Measured properties

Tb3Al1.5Ga3.5O12 (Ia-3d, 298 to 773 K) | experimental | linear thermal expansion coefficient 8.21 10⁻⁶/K
LaRhC2 (P41, powder, in the basal plane, 295 K) | experimental | linear thermal expansion coefficient 8.8 10⁻⁶/K
Bi1.9Te0.1LuO4.05Cl (P4/mmm, doped, tetragonal Sillen phase, along c, 298 to 973 K) | experimental | linear thermal expansion coefficient 23.39 10⁻⁶/K
Pt3.973Rh1.027 (Fm-3m, 293 K) | experimental | linear thermal expansion coefficient 8.846 10⁻⁶/K
SnTe (Fm-3m, 313 to 673 K) | experimental | linear thermal expansion coefficient 18.6 10⁻⁶/K